compound	formation enthalpy (measured) [kJ/mol]
ThAl2 (P6/mmm, 298 K)	-140
PbBr2 (Pnma)	-279
K2PdBr4 (P4/mmm, 298.15 K)	-938
HfB2 (P6/mmm)	-336